Ho2Al3Si2 has a band gap of 0 eV. It is a metal. Eg(AlN) = 6.2 eV. What is the band gap of Cu4Al3? It has none, as it is a metal. Al3Nb is a metal (Eg = 0 eV). Going from CeFe2Al10 to Ca3Al2Ge3O12, the band gap rises from 0.06 eV to 6.0 eV.